Energy gap
- LaMg3: 0 eV
- LiLaSiS4: 3.71 eV
- La3WO6Cl3: 3.84 eV
- LaS1.86Se0.14: 2.5 eV
- LaAgSb2: 0 eV
- LaLuO3: 5.6 eV
- LaFS0.25Se0.75: 2.28 eV
- LaPt3Si: 0 eV
- CuLa3GeSe7: 2.0 eV
- LaPO4: 8.7 eV